Ho(FeGe)₂ has a gap of 0 eV. It is a metal. The accepted value for the gap of HoVO₄ is around 3.79 eV. The gap of HoB₆ is 0 eV, as it is metallic. Ho₃GaS₆ is a wide-gap material. Its gap is approximately 3.03 eV. The gap in Hg₃Te₂UCl₆ amounts to 2.6 eV. HgS is a semiconductor whose gap is approximately 2.0 eV. The gap of HgCr₂Se₄ is around 0.84 eV. HgI ($E_g$ = 2.37 eV) is a semiconductor. In1.6Ga0.4HgSe4 has a gap of approximately 1.69 eV. Take the gap of HgO to be around 2.2 eV.